Cs2SnP2Se6 is a semiconductor with a bandgap of about 2.06 eV. Cs2Au2Br6's bandgap is 1.6 eV. The bandgap is 2.5 eV in CsTl0.84Cl3, against 2.26 eV in CsSnCl1.5Br1.5. CsIO2F2 is a wide-gap material. Its bandgap is approximately 4.5 eV. Cs4GeP4S12 has a wider bandgap (3.1 eV) than Cs3Sb1.48Bi0.52Cl9 (2.83 eV). CsPb2Br5 possesses a bandgap of 3.4 eV. Going from Cs2PtBr6 to CsZnDyTe3, the bandgap rises from 1.88 eV to 2.12 eV.